Pb₄(BO₃)₂SO₄
Forbidden gap: 3.65 eV

ZnSc2S2.8Se1.2
Forbidden gap: 1.83 eV

KAg₂PS₄
Forbidden gap: 2.92 eV

KBi₃S₅
Forbidden gap: 1.26 eV